HoMo6S8 is a metal ($E_g$ = 0 eV). The band gap of MoIr is 0 eV, as it is metallic. What is the band gap of Ba2MgMoO6? It is around 2.7 eV. BaMo6Se8 has no band gap: it is a metal.